Rb3Na(MoO4)2 exhibits a band gap of approximately 4.84 eV. Another example is NaInSnS4, with a band gap of 2.4 eV. The band gap in Na2Ga2GeS6 amounts to approximately 3.29 eV. It takes approximately 1.75 eV to lift an electron across the band gap of Zr2.86N3.52O0.48.